The valence and conduction bands of Ga0.90In0.10Se are separated by around 1.92 eV. Take the bandgap of neodymium gallate (NdGaO3) to be approximately 3.8 eV. Eg(Ga0.5In0.5As) = 0.72 eV. What is the bandgap of Zn0.5Mg0.5Ga2O4? It is around 4.75 eV.